For Ga0.832In0.168As0.134Sb0.866, the band gap is around 0.56 eV.

Ga0.6In0.4As's band gap is around 0.9 eV.

In0.82Ga0.18As is characterized by a band gap of 0.54 eV.

B₁₂As₂ is characterized by a band gap of 3.47 eV.